Fe0.85Ni0.15As (Pnma, load 0.98 N) by measurement -> Vickers hardness 9.54 GPa
FePd (P4/mmm, polycrystal, load 2.94 N) by measurement -> Vickers hardness 2.94 GPa
Nb0.928Rh0.072 (Im-3m, load 9.81 N, 77 K) by measurement -> Vickers hardness 3.87 GPa
Hf2SnC (P63/mmc) by measurement -> Vickers hardness 4.5 GPa
Pt0.974Re0.026 (Fm-3m, load 9.81 N) by measurement -> Vickers hardness 1.04 GPa
FeCoNiPt (Fm-3m, load 4.903 N) by measurement -> Vickers hardness 1.84 GPa
SrB6 (Pm-3m, load 0.29 N) by measurement -> Vickers hardness 28.6 GPa
Zr2SB (P63/mmc, polycrystal, 99.03% dense, load 200 N) by measurement -> Vickers hardness 9.86 GPa
SrRuO3 (Pnma, polycrystal) by measurement -> Vickers hardness 12.7 GPa
Y0.92Sc1.08Al6 (Pm-3m, load 1.96 N) by measurement -> Vickers hardness 2.36 GPa
TlSbS2 (P-1, load 0.245 N) by measurement -> Vickers hardness 0.339 GPa
NaSbO3 (R-3, load 0.147 N) by measurement -> Vickers hardness 0.559 GPa